Some typical values of the band-gap energy are 2.44 eV for Cs₂SnS₁₄, 2.5 eV for cesium auride, 3.7 eV for CsGdZnS₃ and 6.2 eV for caesium iodide.